The gap in SrAlSiH amounts to 0.63 eV.

With a gap of about 3.72 eV, AlH3 is a wide-gap material.

For CoAl, the gap is zero.

CePtAl3 has no gap: it is a metal.

AlLa3 is metallic, so its gap is 0 eV.

AlN is an insulator with a gap of 6.2 eV.

Al2Ru is a narrow-gap material whose gap is 0.3 eV.

Al23O27N5 is an insulator with a gap of about 6.2 eV.

The conduction band of Al0.28In1.72Se3 lies about 2.0 eV above its valence band.

For Au5Al2, the gap is zero.